Take the band gap of LaFS0.11Se0.89 to be approximately 2.23 eV. For LiSrAlF6, $E_g$ = 10.4 eV.